What is the band gap of Mn₅Ge₃? It has none, as it is a metal. Ca₅MnPb₃ is metallic, so its band gap is 0 eV. The band gap of Cu₂MnSnSe₄ is 0.88 eV. The band gap of Ni₂MnGa is 0 eV, as it is metallic.